Experimental results

In the laboratory, TbZn (Pm-3m) shows a melting point of 1318 K.
In the laboratory, W2C (P63/mmc) shows a melting point of 3058 K.
In the laboratory, Pm2O3 (Im-3m) shows a melting point of 2593 K.
According to lab measurements, YbGa (P4/mmm) has a melting point of 1168 K.
In the laboratory, CdSe (P63mc) shows a melting point of 1536 K.
According to lab measurements, Mg2Sn (Fm-3m) has a melting point of 1051 K.
According to lab measurements, Er (P63/mmc) has a melting point of 1802 K.
In the laboratory, GeRu (P213) shows a melting point of 1778 K.